Ca₁₂Al₁₄O₃₃ is an insulator with a band gap of 7.0 eV. For LiGaO₂, E_g = 5.6 eV. TiOCl is known to have a band gap of 1.8 eV. Rb₂HC₃N₃O₃ has a band gap of 4.96 eV. Sm₂Ti₂O₇ has a 3.5 eV band gap. The valence and conduction bands of InGaZn₉O₁₂ are separated by 3.02 eV.